How wide is the bandgap in C₂H₈CdI₂N₄S₂? It's 3.83 eV.

NiTa₃S₆ has no bandgap: it is a metal.